Laboratory data

In the laboratory, CdH12C6S4N2 (Pccn, 296 K) shows a unit cell of a = 10.055 Å, b = 14.744 Å, c = 7.952 Å, 11.79 Å³ per atom.
According to lab measurements, Ti3B4 (Immm, powder) has a unit cell of a = 3.259 Å, b = 13.73 Å, c = 3.032 Å.
According to lab measurements, CaV3O7 (Pnma, 187 K) has a unit cell of a = 10.423 Å, b = 10.367 Å, c = 5.29 Å, 12.99 Å³ per atom.
In the laboratory, V2PbO6 (Pnma) shows a unit cell of a = 9.771 Å, b = 3.684 Å, c = 12.713 Å.
In the laboratory, Dy10RuAl3 (P63/mmc) shows a unit cell of a = 9.476 Å, c = 9.554 Å.
According to lab measurements, Sr2LiInGe2 (Pnma, 293 K) has a unit cell of a = 7.503 Å, b = 4.619 Å, c = 17.473 Å, 25.23 Å³ per atom.
In the laboratory, CrPO4 (Imma) shows a unit cell of a = 10.406 Å, b = 12.899 Å, c = 6.299 Å, 11.74 Å³ per atom.
According to lab measurements, Eu(CoAs)2 (I4/mmm, 295 K) has a unit cell of a = 3.91 Å, c = 11.306 Å.